As measured, BiIrS (P213, 295 K) is found to have a highest zone-centre phonon of 328.8 cm⁻¹.
As measured, K2PdC2 (P-3m1, powder) is found to have a highest zone-centre phonon of 1850 cm⁻¹.
As measured, FeSb2 (Pnnm, orthorhombic Pnnm, 295 K) is found to have a highest zone-centre phonon of 269.1 cm⁻¹.
NiMoO4 (P2/c, polycrystal, 295 K) was studied experimentally, and its highest zone-centre phonon equals 852 cm⁻¹.
Li2Cu(WO4)2 (P-1, powder) was studied experimentally, and its highest zone-centre phonon equals 908 cm⁻¹.
As measured, GaAs0.76P0.24 (F-43m) is found to have a highest zone-centre phonon of 357.5 cm⁻¹.
RbF (Fm-3m) was studied experimentally, and its highest zone-centre phonon equals 156 cm⁻¹.
As measured, KNbO3 (R3m) is found to have a highest zone-centre phonon of 600 cm⁻¹.
GaS (P63/mmc, film, 2H hexagonal (beta)) was studied experimentally, and its highest zone-centre phonon equals 363 cm⁻¹.
Ta2NiS5 (Cmcm, orthorhombic layered) was studied experimentally, and its highest zone-centre phonon equals 392.6 cm⁻¹.
Cs2PdCl6 (Fm-3m, powder) was studied experimentally, and its highest zone-centre phonon equals 338 cm⁻¹.
As measured, In2Se3 (R3m, 3-layer polytype, 295 K) is found to have a highest zone-centre phonon of 250 cm⁻¹.
As measured, HoMnO3 (P63cm, hexagonal, 300 K) is found to have a highest zone-centre phonon of 685 cm⁻¹.
As measured, Cd3As2 (I41/acd, tetragonal, centrosymmetric I41/acd, 9.5 K) is found to have a highest zone-centre phonon of 221.8 cm⁻¹.
Na5Tm(WO4)4 (I41/a, powder) was studied experimentally, and its highest zone-centre phonon equals 935 cm⁻¹.
Rb2SnCl6 (Fm-3m, at room temperature, by Raman spectroscopy, on small crystals) was studied experimentally, and its highest zone-centre phonon equals 318 cm⁻¹.